Another example is cadmium phosphorus triselenide, with a band gap of 2.28 eV. The band gap in In(PO₃)₃ amounts to 5.6 eV. KAg₂PS₄'s band gap is 2.92 eV. Consider CrAg(PS₃)₂, which has a band gap of about 1.32 eV. How wide is the band gap in TlBiP₂S₆? It's around 1.81 eV. Na0.3K0.7Ag2PS4 ($E_g$ = 2.89 eV) is a semiconductor. What is the band gap of Li₃AlP₂? It is 2.75 eV. LaNiPO is metallic, so its band gap is 0 eV. The band gap of P (black) is 0.3 eV. Another example is thallium tetrathiophosphate (Tl₃PS₄), with a band gap of 2.2 eV.